The band gap is 4.0 eV for K₃Ta₃B₂O₁₂, 2.57 eV for Ba₂AlSbS₅, 1.86 eV for Ba₂ThCu₂S₅, 0 eV for BaMo₆Se₈, 0 eV for BaHg and 3.09 eV for Ba₂V₂O₇.